BaEuFeCuO5 (P4/mmm) by measurement -> unit cell a = 3.9 Å, c = 7.696 Å
YbPH5CO7 (P-1, 293 K) by measurement -> unit cell 10.27 Å³ per atom
ZrI3 (Pmmn, 293 K) by measurement -> unit cell a = 6.679 Å, b = 12.594 Å, c = 7.292 Å
DyAl2Si2 (P-3m1) by measurement -> unit cell a = 4.185 Å, c = 6.569 Å, 19.93 Å³ per atom
GdIn (Pm-3m) by measurement -> unit cell a = 3.83 Å, 28.09 Å³ per atom
C3H3ON (P21/c, 100 K) by measurement -> unit cell 8.98 Å³ per atom
V2Pt3 (Fm-3m) by measurement -> unit cell a = 3.861 Å
C9H10BrNO (Cc, 173 K) by measurement -> unit cell 10.74 Å³ per atom
ZrO2 (P21/c) by measurement -> unit cell 11.72 Å³ per atom
YB7Mo3 (Pnma) by measurement -> unit cell a = 11.012 Å, b = 3.101 Å, c = 12.864 Å, 9.98 Å³ per atom
Tb3Pt4Ge6 (Pnma, polycrystal) by measurement -> unit cell a = 25.936 Å, b = 4.318 Å, c = 8.711 Å
WS2 (P63/mmc, monolayer, 2H monolayer, 77 K) by measurement -> unit cell a = 3.15 Å
BeSe (F-43m) by measurement -> unit cell a = 5.148 Å
P2Se5 (P21/c, 295 K) by measurement -> unit cell 26.97 Å³ per atom
H4C3NO (Pbcn, 173 K) by measurement -> unit cell a = 8.334 Å, b = 11.605 Å, c = 6.706 Å, 9.01 Å³ per atom
TiFe2 (P63/mmc) by measurement -> unit cell a = 4.785 Å, c = 7.799 Å, 12.89 Å³ per atom
Na3WN3 (Cc, 293 K) by measurement -> unit cell 15.37 Å³ per atom
La2Co2Se2O3 (I4/mmm, 10 K) by measurement -> unit cell a = 4.052 Å, c = 18.344 Å, 16.73 Å³ per atom
CdH5C4N3O6 (P21/c, 298 K) by measurement -> unit cell 10.47 Å³ per atom
KAu(SO4)2 (C2/c) by measurement -> unit cell a = 11.098 Å, b = 7.242 Å, c = 9.411 Å
Ca3PCl3 (Pm-3m) by measurement -> unit cell a = 5.683 Å, 26.22 Å³ per atom
SmPd3S4 (Pm-3n, powder) by measurement -> unit cell a = 6.669 Å
VF2 (P42/mnm) by measurement -> unit cell a = 4.803 Å, c = 3.235 Å, 12.44 Å³ per atom
UPt3 (P63/mmc, 300 K) by measurement -> unit cell a = 5.752 Å, c = 4.897 Å